Table 1. Bandgap of some solids
Material	$E_g$ (eV)
GeHfIr	0
Ag2BaGeSe4	1.57
Cu2EuGeSe4	1.74
Li2CdGeS4	3.15